With a gap of 1.75 eV, RbHgSbSe₃ is a semiconductor.

The gap in BaCuSeF amounts to approximately 3.0 eV.

Another example is Cu₂BaSnSe₃S, with a gap of 1.55 eV.

For Sr₃GeOSe₄, the gap is approximately 3.52 eV.

Consider Pb0.88Ge0.12Se, which has a gap of approximately 0.28 eV.

BGGSe has a wider gap (2.22 eV) than SnS1.88Se0.12 (2.01 eV).

For Se0.5Te0.5, the gap is approximately 0.75 eV.

The accepted value for the gap of Pb₂Se₂O₇ is 3.49 eV.

Sr₂ScO₃CuSe has a 2.95 eV gap.